| formula | unit cell, lab-measured |
|---|---|
| ScRhGe (Pnma) | a = 6.497 Å, b = 4.112 Å, c = 7.385 Å |
| FeSi (P213, powder, cubic B20, 300 K) | a = 4.484 Å |
| Fe0.4Co0.6As2 (Pnnm) | a = 5.207 Å, b = 5.946 Å, c = 2.979 Å |
| H7C2N (P21/c, 180 K) | 8.25 Å³ per atom |
| C11H8N4 (P21/m, 293 K) | 10.39 Å³ per atom |
| AmClO (P4/nmm) | a = 4 Å, c = 6.78 Å, 18.08 Å³ per atom |
| Ca2AlNbO6 (P21/c, powder) | a = 5.374 Å, b = 5.414 Å |
| Al48.0Ni36.7Cu15.2 (Pm-3m) | a = 2.902 Å |
| Tb2H16S3O20 (C2/c, 293 K) | 9.84 Å³ per atom |
| CuCr2O4 (Fddd, powder, orthorhombic distorted spinel, 10 K) | a = 7.713 Å, b = 8.536 Å, c = 8.544 Å |
| CdH4C4N2Cl2 (C2/m, 295 K) | 12.78 Å³ per atom |
| NdCuTeO (P4/nmm, 153 K) | a = 4.106 Å |
| CuH6C4N3 (I-42d, 293 K) | a = 14.025 Å, c = 5.288 Å, 9.29 Å³ per atom |
| CuP2(HO)4 (P21/c, 100 K) | a = 7.208 Å, b = 5.322 Å, c = 6.212 Å |
| K2GdF (Pnma) | a = 10.814 Å, b = 7.389 Å, c = 6.623 Å, 33.08 Å³ per atom |
| CdH4C2N4Cl2 (P21/c, 298 K) | 12.61 Å³ per atom |